Reported measurements

Experiments find that TmPO4 (I41/amd, polycrystal, 98% dense) has a Poisson's ratio of 0.3.
Experiment gives Mg (P63/mmc, polycrystal, 295 K) a Poisson's ratio of 0.29.
Experiments find that CoCu2SnS3Se (I-42m, 97% dense, 295 K) has a Poisson's ratio of 0.32.
Experiments find that TiC (Fm-3m) has a Poisson's ratio of 0.17.